Band gap
- MnSb2S4: 1.0 eV
- manganese telluride (MnTe): 1.3 eV
- manganese monophosphide (MnP): 0 eV
- Zn0.51Mn0.49Ga2Se4: 2.38 eV
- manganic oxide: 0.45 eV
- Mn2Ga2S5: 1.58 eV
- Mn4Si7: 0.6 eV
- Mn0.5Cd0.5S: 2.24 eV
- AuMn: 0 eV
- manganese selenide: 2.5 eV